$E_g$(TmCrO₃) = 3.29 eV. Tm₂Fe₃Si₅ has a band gap of 0 eV. It is a metal. TmV₂BiO₈ is a semiconductor whose band gap is around 2.61 eV. Tl₂Hg₃S₄ has a 2.05 eV band gap. What is the band gap of Tl₂Mo₆Se₆? It has none, as it is a metal. Tl₂SnS₃ ($E_g$ = 1.44 eV) is a semiconductor. Bi₆Tl₃ has a band gap of 0 eV. It is a metal. $E_g$(TlS₂) = 1.4 eV. TlInGe₂Se₆ is a semiconductor. Its band gap is 2.38 eV. TlNi₂S₂ is a metallic conductor, and has no band gap.